For Rb1.54Cu0.77Ti7.23O16, the bandgap is about 2.35 eV.

YTiO₃ is a semiconductor. Its bandgap is 1.0 eV.